Take the band gap of CeClO to be 3.05 eV.

Another example is BiOBr0.375I0.625, with a band gap of around 1.76 eV.

The accepted value for the band gap of Gd₂TiZnO₆ is 3.8 eV.

CsTaWO₆ is characterized by a band gap of 3.5 eV.

It takes 5.4 eV to lift an electron across the band gap of KSc(SeO₃)₂.

BiO₂ is a semiconductor. Its band gap is 2.0 eV.

Going from PbO (tetragonal) to Ag₂SO₃, the band gap rises from 1.9 eV to 3.31 eV.

The band gap in RbAu(IO₃)₄ amounts to 2.5 eV.

Fe₁₀Ti₁₀O₃₅'s band gap is approximately 2.5 eV.